Barium aluminum sulfide is a wide-gap material with a bandgap of 4.1 eV.

The bandgap of Ba4Ge3S9Cl2 is 2.91 eV.

BaHgGeSe4's bandgap is around 2.49 eV.

Take the bandgap of Ba3Lu4O9 to be about 5.64 eV.